## CsSnCl1.5Br1.5 (Pm-3m)
Measured results
unit cell: a = 5.699 Å

## ZnH12C4S2N2O8 (P21, 293 K)
Measured results
unit cell: 9.24 Å³ per atom

## ErFeB4 (Pbam, polycrystal)
Measured results
unit cell: a = 5.876 Å, b = 11.37 Å, c = 3.382 Å

## Ho4Ga12Fe (Im-3m, 298 K)
Measured results
unit cell: a = 8.508 Å, 18.11 Å³ per atom

## C12H8S (P21, 293 K)
Measured results
unit cell: 10.48 Å³ per atom

## Tb3O5 (Pnma, Pnma setting, 300 K)
Measured results
unit cell: a = 9.793 Å, b = 6.706 Å, c = 6.042 Å

## Ca0.98Mg0.02TiO3 (Pnma, 295 K)
Measured results
unit cell: a = 5.439 Å, b = 7.647 Å, c = 5.387 Å

## Na2TiSi4H4O13 (P4212, 293 K)
Measured results
unit cell: a = 7.374 Å, c = 10.709 Å, 12.13 Å³ per atom

## BaBiTe3 (P212121, ceramic, orthorhombic BaBiSe3 type)
Measured results
unit cell: a = 4.615 Å, b = 17.037 Å, c = 18.299 Å

## ErAl3 (Pm-3m, 295 K)
Measured results
unit cell: a = 4.208 Å

## CuH8C4N2Cl2O4 (C2/c, 150 K)
Measured results
unit cell: 10.62 Å³ per atom

## Ca2AuN (Cmcm)
Measured results
unit cell: a = 3.581 Å, b = 18.064 Å, c = 4.919 Å, 19.89 Å³ per atom

## Ta2AlC (P63/mmc, powder)
Measured results
unit cell: a = 3.08 Å

## CsAgUS3 (Cmcm, 153 K)
Measured results
unit cell: a = 4.098 Å

## Tb3Fe0.1Ga1.6S7 (P63)
Measured results
unit cell: a = 9.669 Å, c = 6.08 Å

## Ti0.97Hf0.03O2 (I41/amd, nanostructure)
Measured results
unit cell: a = 3.798 Å, c = 9.55 Å

## BiH36C6I6N6Cl3 (Cmme, 100 K)
Measured results
unit cell: a = 18.834 Å, b = 18.943 Å, c = 9.139 Å, 14.05 Å³ per atom

## Co3B2O6 (Pnnm)
Measured results
unit cell: a = 4.529 Å, b = 5.462 Å, c = 8.436 Å, 9.49 Å³ per atom

## LiAlO2 (R-3m, powder)
Measured results
unit cell: a = 2.8 Å, c = 14.216 Å

## HfGa2Ni (I4mm)
Measured results
unit cell: a = 12.24 Å, c = 8.093 Å, 15.16 Å³ per atom

## SmIr2 (Fd-3m, powder)
Measured results
unit cell: a = 7.575 Å

## CeAgSb2 (P4/nmm, polycrystal)
Measured results
unit cell: a = 4.364 Å, c = 10.69 Å

## VSi2 (P6422)
Measured results
unit cell: a = 4.57 Å, c = 6.37 Å

## In6TeO12 (R-3, powder)
Measured results
unit cell: a = 9.441 Å, c = 8.994 Å